Reported measurements

KMnF4 (P21/c, powder, 291 K) by measurement -> unit cell a = 5.789 Å
AgSbS2 (C2) by measurement -> unit cell 23.04 Å³ per atom
RbH3Se2O6 (P212121) by measurement -> unit cell a = 5.919 Å, b = 12.504 Å, c = 17.951 Å, 13.84 Å³ per atom
Pr2NiMnO6 (P21/c, nanostructure, 295 K) by measurement -> unit cell b = 5.51 Å
CuCrO2 (R-3m, powder, 295 K) by measurement -> unit cell a = 2.971 Å, c = 17.074 Å
ZnPo (F-43m, powder) by measurement -> unit cell a = 6.309 Å
Ba4NbRu3O12 (R-3m, powder, 12L hexagonal perovskite, hexagonal setting, 300 K) by measurement -> unit cell a = 5.757 Å, c = 28.587 Å
CdC6O3N9H15 (Cc, 296 K) by measurement -> unit cell 9.57 Å³ per atom